Values from experiment

Measurements on MnNi2Sb (Fm-3m, of the Mn moments, for Mn) yield a Curie temperature of 365 K.
By experiment, one obtains for MnRuAs (P-62m, of the Mn moments, for Mn) a Curie temperature of 496 K.
Measurements on CeCrGe3 (P63/mmc, of the Cr moments, by magnetometry, on a polycrystal, for Cr) yield a Curie temperature of 68 K.
Measurements on Al2Tb3 (P42/mnm, by magnetisation measurements, on a levitation-melted sample) yield a Curie temperature of 203 K.